Cu2ZnSnS1.2Se2.8 (I-4) by measurement -> unit cell a = 5.616 Å, c = 11.191 Å
C10H8N2 (P21/c, 100 K) by measurement -> unit cell a = 3.975 Å, b = 9.263 Å, c = 11.591 Å
RuCl2O (Immm) by measurement -> unit cell b = 3.673 Å
Pr21Fe8Bi7C12 (Fm-3m, 293 K) by measurement -> unit cell a = 16.212 Å, 22.19 Å³ per atom
Nb3AgO8 (Ibam) by measurement -> unit cell a = 7.343 Å, b = 10.415 Å, c = 7.007 Å, 11.16 Å³ per atom
Gd0.75Y0.25AlO3 (Pnma) by measurement -> unit cell a = 5.3 Å, b = 7.42 Å, c = 5.23 Å
HoPt (Pnma, polycrystal) by measurement -> unit cell a = 6.932 Å, b = 4.465 Å, c = 5.528 Å
Fe2AlB2 (Cmmm, powder) by measurement -> unit cell a = 2.926 Å, b = 11.032 Å, c = 2.868 Å
Gd2CuO4 (I4/mmm) by measurement -> unit cell a = 3.892 Å, c = 11.878 Å, 12.85 Å³ per atom
PbF2 (Fm-3m) by measurement -> unit cell a = 5.931 Å, 17.38 Å³ per atom
C3H5N2OBr (P21/c, 173 K) by measurement -> unit cell a = 4.418 Å, b = 11.042 Å
InCo3N (Pm-3m, powder) by measurement -> unit cell a = 3.854 Å
MgPo (P63/mmc) by measurement -> unit cell a = 4.345 Å, c = 7.077 Å
Co0.96Pt1.04 (P4/mmm, film, 40 nm) by measurement -> unit cell c = 3.714 Å
Ag4TeN2O6 (P213) by measurement -> unit cell a = 8.627 Å, 12.35 Å³ per atom
CsW2O6 (Fd-3m, 250 K) by measurement -> unit cell a = 10.321 Å